Laboratory data

| composition | quadrupole coupling [MHz], lab-measured |
|---|---|
| Li2SO4 (P21/c, give or take 0.05, for ³³S, by solid-state NMR, for S) | 0.877 |
| LiH2PO4 (Pna21, for ⁷Li, by nuclear magnetic resonance, on a single crystal, for Li) | 0.071 |
| Be (P63/mmc, for ⁹Be, at 295 K, by nuclear magnetic resonance, on a polycrystal, for Be) | 0.0564 |
| Co (P63/mmc, for ⁵⁹Co, at 4.2 K, by nuclear magnetic resonance, on a polycrystal, for Co) | 2.9 |
| Ga (Cmce, for ⁶⁹Ga, at 285 K, by nuclear quadrupole resonance, for Ga) | 21.648 |
| Cr3H6KO14S2 (R-3m, for ²H, by magic-angle-spinning NMR, on a deuterated powder, for H) | 0.214 |
| NbSe2 (P63/mmc, roughly, for ⁹³Nb, above the charge-density-wave transition, by nuclear magnetic resonance, for Nb) | 62 |
| AlN (P63mc, for ¹⁴N, by nuclear magnetic resonance, on a single crystal, for N) | 0.00819 |
| SrCrO4 (P21/c, for ⁸⁷Sr, by nuclear magnetic resonance, for Sr) | 35 |
| NaNbO3 (Pmc21, for ⁹³Nb, by nuclear magnetic resonance, for Nb) | 20.3 |
| CaCrO4 (I41/amd, for ⁴³Ca, by solid-state nuclear magnetic resonance, on a powder, for Ca) | 0.96 |